Reported measurements

- Rh (Fm-3m, (110) face): work function (measured) 4.8 eV
- SnTe (Fm-3m, surface, (001) face, rock salt): work function (measured) 5.64 eV
- Cr (Im-3m): work function (measured) 4.5 eV
- TiC0.96 (Fm-3m, (111) face): work function (measured) 4.7 eV
- Sc (P63/mmc): work function (measured) 3.5 eV
- TiO2 (I41/amd, surface, (101) face, anatase): work function (measured) 5.58 eV
- SnSe (Pnma, (100) face): work function (measured) 4.8 eV
- FeSi2 (Cmce, film): work function (measured) 4.7 eV
- Ag (Fm-3m, film, 295 K): work function (measured) 4 eV
- NiO (Fm-3m, film): work function (measured) 4.7 eV
- Ti (P63/mmc): work function (measured) 4.33 eV
- CeB6 (Pm-3m, (100) face, 300 K): work function (measured) 2.73 eV
- ZrC0.91 (Fm-3m, (100) face): work function (measured) 3.5 eV
- C (P63/mmc, surface, (0001) face, graphite (HOPG)): work function (measured) 4.56 eV
- VSi2 (P6422): work function (measured) 4.63 eV
- Ni (Fm-3m, (100) face): work function (measured) 5.17 eV
- MoS2 (P63/mmc, monolayer, single layer on graphite): work function (measured) 4.564 eV
- As (R-3m, film): work function (measured) 4.72 eV
- C (P63/mmc, few layer, 2 layers, bilayer graphene, 300 K): work function (measured) 4.69 eV
- FePS3 (C2/m, surface, (001) face, monoclinic layered): work function (measured) 5.35 eV
- WSe2 (P63/mmc, film, (001) face, 2H): work function (measured) 5.1 eV